Band gap
- AlGe2: 0 eV
- Er(FeGe)2: 0 eV
- Zn2GeO4: 4.68 eV
- Mg0.375Mn0.625GeN2: 2.7 eV
- Tl4GeS4: 2.1 eV
- Ag2SrGeS4: 1.73 eV